| Compound | Eg (eV) |
|---|---|
| Cu2GeS1.8Se1.2 | 1.43 |
| Cu2SrGeS4 | 2.8 |
| Bi2OS2 | 0.99 |
| Cu1.10Ga1.09Ge0.91S4 | 2.49 |